The forbidden gap is 2.49 eV for K3Cu3Th2S7 and 7.4 eV for KBr.